Measured properties

According to lab measurements, FeHC5O4 (C2/m, 293 K) has a unit cell of 10.33 Å³ per atom.
According to lab measurements, H5C3NO2 (Ibam, 293 K) has a unit cell of a = 8.251 Å, b = 12.409 Å, c = 7.026 Å, 8.17 Å³ per atom.
In the laboratory, FeH8SO8 (P21/c) shows a unit cell of 9.04 Å³ per atom.
In the laboratory, AgCeMo2O8 (I-4) shows a unit cell of a = 5.335 Å, c = 11.688 Å.
According to lab measurements, K2ZnS2 (Ibam, powder, 300 K) has a unit cell of c = 6.17 Å.
According to lab measurements, ZnHg(SCN)4 (I-4) has a unit cell of a = 11.091 Å.
According to lab measurements, NbS3 (P21/c) has a unit cell of a = 6.752 Å, b = 4.974 Å, c = 18.131 Å.
In the laboratory, YbNdSe3 (Cmcm) shows a unit cell of a = 4.002 Å, b = 13.047 Å, c = 9.859 Å, 25.74 Å³ per atom.
In the laboratory, CdH12C4N2Cl4F4 (Pbca, 293 K) shows a unit cell of a = 7.403 Å, b = 23.054 Å, c = 7.527 Å, 11.89 Å³ per atom.
In the laboratory, GaH11C6SeN2Cl4 (P21/c, 150 K) shows a unit cell of 13.83 Å³ per atom.
In the laboratory, C10H20CaN2O8S2 (P-1, 293 K) shows a unit cell of 9.52 Å³ per atom.
In the laboratory, Ca0.75Pr0.25MnO3 (Pnma) shows a unit cell of a = 5.328 Å, c = 5.325 Å.
In the laboratory, Ba2LuRuO6 (Fm-3m) shows a unit cell of a = 8.272 Å, 14.15 Å³ per atom.
In the laboratory, TaTiNbN3 (Fm-3m) shows a unit cell of a = 4.327 Å.
In the laboratory, Mn0.2Fe0.8NiGe (P63/mmc, 300 K) shows a unit cell of a = 4.039 Å, c = 5.129 Å.
According to lab measurements, Sr3Sn5 (Cmcm) has a unit cell of a = 10.61 Å, b = 8.557 Å, c = 10.892 Å.
In the laboratory, Ba3Fe2O5Cu2S2 (I4/mmm, powder, 295 K) shows a unit cell of a = 3.999 Å, c = 27.687 Å.
In the laboratory, GeTe0.75Se0.25 (R3m) shows a unit cell of a = 4.129 Å, c = 10.643 Å.
In the laboratory, YCo5 (P6/mmm) shows a unit cell of a = 4.951 Å, c = 3.975 Å, 14.06 Å³ per atom.
According to lab measurements, MgPH13O9 (R3, 108 K) has a unit cell of a = 8.828 Å, c = 9.104 Å, 8.53 Å³ per atom.
In the laboratory, C9H6N2O2S (P-1, 293 K) shows a unit cell of 11.22 Å³ per atom.
In the laboratory, AlAgTe2 (I-42d) shows a unit cell of a = 6.296 Å, c = 11.83 Å, 29.31 Å³ per atom.
According to lab measurements, CaCuP0.9As0.1 (P63/mmc) has a unit cell of a = 4.072 Å, c = 7.815 Å.
According to lab measurements, CoO2 (P-3m1, powder) has a unit cell of a = 2.822 Å, c = 4.29 Å.
According to lab measurements, HgMoO4 (C2/c) has a unit cell of 13.58 Å³ per atom.
According to lab measurements, TiO2 (I41/amd) has a unit cell of a = 3.73 Å, c = 9.37 Å, 10.86 Å³ per atom.
In the laboratory, Sr2Cu3S2O2 (I4/mmm) shows a unit cell of a = 3.922 Å, c = 18.225 Å, 15.57 Å³ per atom.
According to lab measurements, SrVZnP2O9 (Pbca) has a unit cell of a = 9.012 Å, b = 17.513 Å, c = 9.066 Å, 12.78 Å³ per atom.
In the laboratory, ReH9C4SO3 (P21, 150 K) shows a unit cell of 10.89 Å³ per atom.
In the laboratory, Cs2Sn0.5Te0.5Cl6 (Fm-3m, vacancy-ordered double perovskite) shows a unit cell of a = 10.416 Å.
In the laboratory, Rb8Ga5H15 (Fd-3, 298 K) shows a unit cell of a = 16.763 Å, 21.03 Å³ per atom.
In the laboratory, CeSI (Pbca) shows a unit cell of a = 7.05 Å, b = 14.35 Å, c = 7.33 Å, 30.90 Å³ per atom.